Cu0.88Ga0.815Ge0.17S2
Bandgap: 2.15 eV

YbAgCu4
Bandgap: 0 eV

LaCuSb2
Bandgap: 0 eV

CuSbSe2
Bandgap: 1.1 eV

RbHfCuS3
Bandgap: 1.7 eV

CuGaSe0.75Te1.25
Bandgap: 1.44 eV